Gap
- ZnSc2Se4: 1.35 eV
- cerium scandate (CeScO3): 2.91 eV
- B4Ru4Sc: 0 eV
- ScV0.3P0.7O4: 3.94 eV
- Re2Sc: 0 eV
- ScNiSb: 0.38 eV